Bandgap
- LuPd₃: 0 eV
- Lu0.5Sc0.5FeO3: 1.75 eV
- LuGe₂: 0 eV
- LuRhO₃: 2.2 eV
- Lu0.5Yb0.5VO4: 3.66 eV
- Ir₃Lu: 0 eV